Consider Cs2SnI2Cl2, which has a bandgap of 2.62 eV. CsSn2Br5 is characterized by a bandgap of 3.3 eV. SrZnSnSe4 is characterized by a bandgap of about 2.14 eV. What is the bandgap of Na8Sn2(Ge2S6)2? It is about 2.06 eV.